PdTh2 has no energy gap: it is a metal.

Pd5Te has an energy gap of 0 eV. It is a metal.

LaPdBi has a 0.05 eV energy gap.

For FePd3, the energy gap is zero.

LuPd3 has no energy gap: it is a metal.

LaPdSi3 is metallic, so its energy gap is 0 eV.

Pd has an energy gap of 0 eV. It is a metal.

How wide is the energy gap in Pb0.88Ge0.12Se? It's 0.28 eV.

Nb3Pb has no energy gap: it is a metal.

The valence and conduction bands of KPb2C2O6F are separated by about 3.9 eV.